- SrIrO3 (Pnma, polycrystal, 295 K): resistivity (measured) 2500 μΩ cm